CsAuI3 (I4/mmm): Rate at which the band gap of tetragonal CsAuI3 closes under applied pressure (not biaxial strain), close to the tetragonal-orthorhombic transition; a positive value means the gap narrows by this much per GPa of compression by measurement -> value 0.2 eV/GPa
CdSnAs2 (I-42d, 300 K): Change, per GPa of hydrostatic compression at 300 K, in the energy of the deep resonant donor level (assigned to the As vacancy) measured upward from the conduction-band edge. The level lies 0.3 eV above the edge at zero pressure, and the negative sign means that the edge rises toward it by measurement -> value -0.11 eV/GPa